The accepted value for the bandgap of TbV2BiO8 is about 2.62 eV.

BeO has a 10.6 eV bandgap.

For Bi4Br3IO4, the bandgap is around 2.02 eV.

The valence and conduction bands of Cd0.5Ca0.5O are separated by approximately 2.83 eV.